Li₂SrSiS₄'s bandgap is about 3.94 eV. What is the bandgap of Sr₂NiTeO₆? It is approximately 3.71 eV. For Sr₃BiN, the bandgap is 0.89 eV. Sr₂Sb₂O₇ is a wide-gap material. Its bandgap is 4.0 eV.